Diindium tritelluride (In2Te3) has a 1.0 eV band gap.

For Pb0.85Sn0.15Te, the band gap is about 0.11 eV.